The band gap is 2.88 eV in CsPbBrCl2, against 2.47 eV in Cs3Bi0.4Sb1.6Br9.

CsTe2O6 is known to have a band gap of approximately 1.36 eV.

The valence and conduction bands of cesium titanium(IV) iodide (Cs2TiI6) are separated by 1.02 eV.